Table 1. Band gap of some solids
Material	E_g (eV)
PdPS	1.4
CeAlPd	0